Reported measurements

## Ru (P63/mmc, film, Fuchs)
Measured results
product of resistivity and mean free path: 5.06 10⁻¹⁶ Ω m²

## Ir (Fm-3m, film, Fuchs, 295 K)
Measured results
product of resistivity and mean free path: 3.8 10⁻¹⁶ Ω m²

## W (Im-3m, film, Fuchs)
Measured results
product of resistivity and mean free path: 10.1 10⁻¹⁶ Ω m²